[experimental] GaN5O14 (C2, 173 K): unit cell = 12.78 Å³ per atom
[experimental] BH5C6O2F2 (P21/c, 100 K): unit cell = 9.84 Å³ per atom
[experimental] TiS (P63/mmc): unit cell = a = 3.305 Å, c = 6.36 Å
[experimental] Tl2SnHgTe4 (I-42m, 175 K): unit cell = a = 8.397 Å, c = 7.157 Å, 31.54 Å³ per atom
[experimental] Ce4Te3N2 (Pnma): unit cell = a = 7.393 Å, b = 11.697 Å, c = 11.48 Å
[experimental] PH9C2SN4O4 (P-1, 295 K): unit cell = 10.34 Å³ per atom
[experimental] RbV3Cd3O11 (P21/c): unit cell = 14.22 Å³ per atom
[experimental] MnB4 (P21/c, monoclinic, Peierls-distorted, P21/c setting, 300 K): unit cell = a = 5.476 Å, b = 5.367 Å, c = 5.502 Å
[experimental] Li2ZnGeS4 (Pc, 296 K): unit cell = 19.84 Å³ per atom
[experimental] Ba2SiO4 (Pnma, powder): unit cell = a = 7.507 Å, b = 5.811 Å, c = 10.22 Å
[experimental] NiH12SO10 (C2/c): unit cell = 8.84 Å³ per atom
[experimental] Sr2Ti2As2OF2 (I4/mmm): unit cell = a = 4.049 Å
[experimental] Te2Pd3Pb2 (Pmmn): unit cell = a = 5.938 Å, b = 8.599 Å, c = 6.317 Å, 23.04 Å³ per atom
[experimental] PbWO4 (I41/a): unit cell = a = 5.456 Å, c = 12.02 Å, 14.91 Å³ per atom
[experimental] YEr(FeO3)2 (Pnma, 295 K): unit cell = b = 7.606 Å
[experimental] YMn2Ge2 (I4/mmm, polycrystal, 300 K): unit cell = a = 3.994 Å, c = 10.865 Å